The conduction band of Ca2FeOsO6 lies about 1.2 eV above its valence band. For Sr3SiO, E_g = 0.84 eV. The conduction band of LiMgVO4 lies about 3.43 eV above its valence band. NdGaO3 is known to have a bandgap of 3.8 eV.